Band gap
- Fe3Al: 0 eV
- SrCsFe4As4: 0 eV
- Fe1.4Ga0.6O3: 2.46 eV
- CuFeO2: 1.5 eV
- FeP4: 0.32 eV
- Y3Fe5O12: 2.8 eV
- Fe10Ti10O35: 2.5 eV
- CrFeO3: 1.67 eV
- Gd2FeSbO7: 2.15 eV
- LaFe0.5Mo0.5O3: 2.03 eV